Take the bandgap of PbS0.5Se0.5 to be 0.33 eV.

FePSe3 is a semiconductor whose bandgap is 1.3 eV.